| formula | unit cell, measured |
|---|---|
| Yb2Sn2O7 (Fd-3m, powder) | a = 10.28 Å |
| LaTiO3 (Pnma, orthorhombic GdFeO3-type perovskite, Pnma setting, 298 K) | a = 5.607 Å, b = 7.918 Å, c = 5.625 Å |
| Ca2NbAlO6 (P21/c, powder) | a = 5.378 Å, b = 5.415 Å |
| Sn0.8Ge0.2Se (Pnma, orthorhombic GeSe-type, Pnma setting, 295 K) | a = 11.483 Å, b = 4.143 Å, c = 4.444 Å |
| Bi2MoO6 (Pca21, powder, 298 K) | a = 5.492 Å, b = 16.217 Å, c = 5.507 Å |
| CaMgUH24C3O23 (P21/m) | 9.72 Å³ per atom |
| Eu0.95Ca2.05InGe2.73Sn1.27 (Pnma, orthorhombic, (Eu,Ca)3In2Ge3 type, 300 K) | a = 7.51 Å, b = 4.496 Å, c = 23.852 Å |
| CrP3H9C3O3 (P21/m) | 13.11 Å³ per atom |
| DySi2Rh3 (P6/mmm) | a = 5.486 Å, c = 3.541 Å, 15.38 Å³ per atom |
| KTa0.63Nb0.37O3 (Pm-3m) | a = 3.994 Å |
| Eu (Im-3m, bcc, 300 K) | a = 4.58 Å |
| Ba3In2Cu2Se2O5 (I4/mmm, powder) | c = 27.985 Å |
| ThAgPO (P4/nmm) | a = 3.966 Å, c = 8.786 Å |
| ThTlCuSe3 (Cmcm, 100 K) | a = 4.168 Å, b = 14.223 Å, c = 10.848 Å, 26.79 Å³ per atom |
| LaPb3 (Pm-3m) | a = 4.941 Å, 30.16 Å³ per atom |
| Na3YCl6 (P21/c, powder) | b = 7.257 Å |
| C6H7O2N4Cl (C2/c, 120 K) | 10.18 Å³ per atom |
| KAlF4 (P21/m) | 13.58 Å³ per atom |
| Cd0.971Al0.029O (Fm-3m, film) | a = 4.697 Å |
| AgC6O4N3H6 (P212121, 173 K) | a = 3.634 Å, b = 14.591 Å, c = 16.075 Å, 10.66 Å³ per atom |
| GdP (Fm-3m) | a = 5.709 Å |
| Ca5Sb3 (P63/mcm) | a = 9.031 Å, c = 7.025 Å |
| La2Ti3Ag2O10 (I4/mmm) | a = 3.825 Å, c = 28.884 Å, 12.43 Å³ per atom |
| SrCrSnP3O12 (R-3) | a = 8.351 Å, c = 22.87 Å, 12.79 Å³ per atom |